| Crystal | Bandgap (eV) |
|---|---|
| Sr2MnGe2OS6 | 3.2 |
| Hg0.85Mn0.15Se | 0.41 |
| MnFeCoGe | 0 |
| Mn4Ta2O9 | 3.5 |
| platinum manganese | 0 |
| manganese monoselenide (MnSe) | 2.5 |